Laboratory data

Ti2AlC0.408N0.392 (P63/mmc) by measurement -> unit cell a = 3.02 Å, c = 13.62 Å
Bi2Te2S (R-3m) by measurement -> unit cell a = 4.33 Å, c = 30.07 Å, 32.5 Å³ per atom
Nb2GaC (P63/mmc, powder) by measurement -> unit cell a = 3.13 Å, c = 13.56 Å
NiAs (P63/mmc) by measurement -> unit cell a = 3.57 Å, c = 5.1 Å, 14.1 Å³ per atom